Table 2. Band gap of some solids
Material	$E_g$ (eV)
Sr3BiN	0.89
BiCuOS0.5Se0.5	0.89
AgBi3S5	0.6
SrFBiS2	1.07
Pb7Bi4Se13	0.29
Ca5Bi2(NH)2	0.94
CuAlBr3Cl	4.39
Ba1.812H2.618Br	3.1
Cs2SnGeBr6	1.9
potassium bromide (KBr)	7.4